Ce4Se3O4
Gap: 1.69 eV

Ce2Ge5Rh3
Gap: 0 eV

Ce2TeO2
Gap: 2.1 eV

CeRu2Si2
Gap: 0 eV

KCuCe2S6
Gap: 1.8 eV

CeIr3B2
Gap: 0 eV